Zr2.86N3.52O0.48
Band gap: 1.75 eV

Zn2Te3O8
Band gap: 3.75 eV

Li2La2Ti3O10
Band gap: 3.64 eV

C22H22N2O2S2
Band gap: 2.73 eV

Sm4Se3O4
Band gap: 1.9 eV

FeNbO4
Band gap: 2.05 eV

Li2RuO3
Band gap: 0.11 eV

Al2SiO5
Band gap: 9.4 eV

SrNb2O6
Band gap: 4.18 eV

Zr4Rh2O
Band gap: 0 eV